Mg10Ir19B16
Bandgap: 0 eV

CaMgZnN2
Bandgap: 2.45 eV